LuIn3 is a metallic conductor, and has no gap.

With a gap of 0.5 eV, LuFe2O4 is a semiconductor.